Sr3AlSb3 is a semiconductor with a bandgap of approximately 0.7 eV.

SrGe3 is metallic, so its bandgap is 0 eV.

Na2SrSnS4 is characterized by a bandgap of 3.12 eV.

SrNi5As3 has a bandgap of 0 eV. It is a metal.

For SrP2, Eg = 1.3 eV.

Sr2CaWO6's bandgap is about 3.6 eV.